How wide is the gap in AgHgPS4? It's approximately 2.63 eV. The gap of Hg7InS6Cl5 is 2.54 eV. With a gap of 2.37 eV, mercury(I) iodide is a semiconductor. Hg4K has no gap: it is a metal. Cd0.2945Hg0.7055Te possesses a gap of 0.22 eV. InHg has a gap of 0 eV. It is a metal. CsHgGdSe3 is characterized by a gap of 2.54 eV. CsHgBr3 is a semiconductor with a gap of about 3.0 eV. Take the gap of K2HgSnSe4 to be about 2.01 eV. For KHg, the gap is zero.